copper(II) tantalate (CuTa₂O₆)
Bandgap: 2.4 eV

Cu₃YSe₃
Bandgap: 0.88 eV

Cu2ZnSnS1.84Se2.16
Bandgap: 1.27 eV

CsCu₅S₃
Bandgap: 1.41 eV

Cu₃AsS₄
Bandgap: 1.24 eV

Cu₆Sn₅
Bandgap: 0 eV